Measured properties

Mn3Si2Te6 (P-31c, trigonal P-31c, 100 K) was studied experimentally, and its highest zone-centre phonon equals 486.7 cm⁻¹.

CO2 (Pa-3, film, alpha-CO2 (cubic), 65 K) was studied experimentally, and its highest zone-centre phonon equals 2344 cm⁻¹.

C12H11N2O8V (P21/m) was studied experimentally, and its highest zone-centre phonon equals 3393 cm⁻¹.

TbVO4 (I41/a) was studied experimentally, and its highest zone-centre phonon equals 829 cm⁻¹.

As measured, Rb2SiF6 (Fm-3m, powder) is found to have a highest zone-centre phonon of 732 cm⁻¹.

As measured, Bi2Ga4O9 (Pbam, powder) is found to have a highest zone-centre phonon of 851 cm⁻¹.

K2La2Ti3O10 (I4/mmm, powder) was studied experimentally, and its highest zone-centre phonon equals 875 cm⁻¹.

InMnO3 (P63cm, hexagonal ferroelectric P6_3cm, 10 K) was studied experimentally, and its highest zone-centre phonon equals 680 cm⁻¹.

InAs (F-43m, at room temperature, by Raman scattering) was studied experimentally, and its highest zone-centre phonon equals 217 cm⁻¹.

CoTiO3 (R-3, powder, CoTiO3 matched to JCPDS 15-866 (called spinel in the paper), 300 K) was studied experimentally, and its highest zone-centre phonon equals 692 cm⁻¹.

MnPS3 (C2/m, monoclinic layered, 300 K) was studied experimentally, and its highest zone-centre phonon equals 580.2 cm⁻¹.

As measured, CaO (Fm-3m) is found to have a highest zone-centre phonon of 295 cm⁻¹.

As measured, RhSeCl (P63mc, 295 K) is found to have a highest zone-centre phonon of 299 cm⁻¹.

As measured, HfS2 (P-3m1) is found to have a highest zone-centre phonon of 336 cm⁻¹.

As measured, In0.65Ga0.35As (F-43m, 295 K) is found to have a highest zone-centre phonon of 250.5 cm⁻¹.

Na4ReN3 (Cc, powder) was studied experimentally, and its highest zone-centre phonon equals 936 cm⁻¹.

As measured, Ga2O3 (C2/m, monoclinic beta, 293 K) is found to have a highest zone-centre phonon of 766.9 cm⁻¹.

MgH2SO5 (C2/c, powder, 295 K) was studied experimentally, and its highest zone-centre phonon equals 3388 cm⁻¹.

As measured, Fe3O4 (Fd-3m, cubic spinel (above Verwey transition), 150 K) is found to have a highest zone-centre phonon of 670 cm⁻¹.

LiNbZnO4 (P4322, powder) was studied experimentally, and its highest zone-centre phonon equals 816.1 cm⁻¹.

CuBr (F-43m, 80 K) was studied experimentally, and its highest zone-centre phonon equals 138 cm⁻¹.

As measured, Sb2O3 (Pccn, by Raman scattering) is found to have a highest zone-centre phonon of 683 cm⁻¹.

As measured, Cs3Bi2Br9 (C2/c, powder, 22 K) is found to have a highest zone-centre phonon of 194.9 cm⁻¹.

As measured, OsO2 (P42/mnm) is found to have a highest zone-centre phonon of 726 cm⁻¹.